| Crystal | $E_g$ (eV) |
|---|---|
| Ga0.995B0.005Se | 1.96 |
| lutetium dodecaboride | 0 |
| Bi2ZnOB2O6 | 3.03 |
| Ba2Ca(BO2)6 | 6.97 |
| KZn2BO3Br2 | 5.93 |
| Zn2BHO4 | 5.33 |